Experimental results

| compound | unit cell, experimental |
|---|---|
| Sr0.825La0.175CuO2 (P4/mmm, film) | c = 3.402 Å |